LiNb₃O₈ has a 3.71 eV gap. LiNb0.25Ta0.75O3 (E_g = 4.18 eV) is a wide-gap material. Li0.95Zn0.05Ge1.95Ga0.05N3 has a 3.81 eV gap. LiBr exhibits a gap of around 7.6 eV. E_g(Li0.1Zn0.9Ge1.1Ga0.9N3) = 3.1 eV. LiSrAlF₆ is an insulator. Its gap is about 10.4 eV.